Gap
- Ir: 0 eV
- YIr₂Si₂: 0 eV
- TaIrGe: 1.64 eV
- CuIr₂S₄: 0.15 eV
- Zr₂Ir: 0 eV
- IrSi₃Th: 0 eV